{"formula": "TbN (Fm-3m, at 1.3 K, by neutron diffraction)", "source": "experimental", "magnetic order": "ferromagnetic"}
{"formula": "PuSn3 (Pm-3m)", "source": "experimental", "magnetic order": "none"}
{"formula": "CePtIn (P-62m, down to 0.05 K)", "source": "experimental", "magnetic order": "none"}
{"formula": "CuFeS2 (I-42d, of the Fe moments, collinear, for Fe)", "source": "experimental", "magnetic order": "antiferromagnetic"}
{"formula": "MoOPO4 (P4/n, tetragonal, 5 K)", "source": "experimental", "magnetic order": "antiferromagnetic"}
{"formula": "NbGaNi2 (Fm-3m)", "source": "experimental", "magnetic order": "none"}
{"formula": "Cu4Ge4Nd3 (Immm, with one of its two Nd sites not ordered, by neutron diffraction, on a powder)", "source": "experimental", "magnetic order": "antiferromagnetic"}
{"formula": "Ce16Au3Al10 (P-62m, hexagonal La16Al13 type, Au/Al mixing)", "source": "experimental", "magnetic order": "antiferromagnetic"}
{"formula": "Cl3KMn (Pnma, at low temperature)", "source": "experimental", "magnetic order": "antiferromagnetic"}
{"formula": "Sr2NiWO6 (I4/m, powder, tetragonal B-site ordered double perovskite, 1.5 K)", "source": "experimental", "magnetic order": "antiferromagnetic"}
{"formula": "Np (Pnma)", "source": "experimental", "magnetic order": "none"}
{"formula": "NdCo2Ge2 (I4/mmm, of the Nd moments, with a collinear and a sine-modulated pattern coexisting, at 1.5 K, by neutron diffraction, for Nd)", "source": "experimental", "magnetic order": "antiferromagnetic"}
{"formula": "Pu2C3 (I-43d, down to 2 K, by magnetic susceptibility, on a polycrystal)", "source": "experimental", "magnetic order": "none"}
{"formula": "Na6Mn(SO4)4 (P21/c, powder, monoclinic vanthoffite type, 1.7 K)", "source": "experimental", "magnetic order": "antiferromagnetic"}
{"formula": "Pr0.7Ca0.3CoO3 (Pnma, ceramic, orthorhombic perovskite Pbnm)", "source": "experimental", "magnetic order": "ferromagnetic"}
{"formula": "Co2NbAl (Fm-3m, at 2 K, from magnetisation curves, on an annealed ingot)", "source": "experimental", "magnetic order": "ferromagnetic"}
{"formula": "NiAs (P63/mmc)", "source": "experimental", "magnetic order": "none"}
{"formula": "Ga0.9Fe1.1O3 (Pna21, orthorhombic Pc21n)", "source": "experimental", "magnetic order": "ferrimagnetic"}